For W5SiB2, the bandgap is zero. Bi(BO2)3 has a bandgap of around 4.55 eV.